| Crystal | E_g (eV) |
|---|---|
| LiYF4 | 10.3 |
| Li2Ga2GeS6 | 3.51 |
| Li4P2S6 | 3.74 |
| Li2Co(WO4)2 | 2.96 |
| Li | 0 |
| Li2ZnSnSe4 | 2.0 |